Band-gap energy
- GeS2: 3.4 eV
- Bi12GeO20: 3.25 eV
- Li2GeTeO6: 4.65 eV
- Li2Mg2Ge2S6: 3.18 eV